Consider LiZnP, which has a band gap of around 2.04 eV. Rb₃Ti₃P₅O₂₀ possesses a band gap of 3.54 eV. OsP₄ and Rb₂InP₂S₇ have band gaps of 0.4 and 3.23 eV, respectively. SrZn₂P₂'s band gap is 1.7 eV. CeRu₄P₁₂ (E_g = 0.08 eV) is a narrow-gap material.